Magnesium fluoride has a wider band gap (12.2 eV) than Ca0.98Mg0.02TiO3 (3.44 eV). Mg3(VO4)2 is known to have a band gap of 3.85 eV. What is the band gap of YMg2Cu9? It has none, as it is a metal. LiMgP has a band gap of 2.43 eV. Another example is Mg2Ge0.4Si0.6, with a band gap of 0.75 eV. The conduction band of calcium magnesium nitride (CaMg2N2) lies around 3.2 eV above its valence band. Mg0.375Mn0.625GeN2's band gap is 2.7 eV. Zn0.95Mg0.05O exhibits a band gap of about 3.26 eV. Na2MgPb is metallic, so its band gap is 0 eV.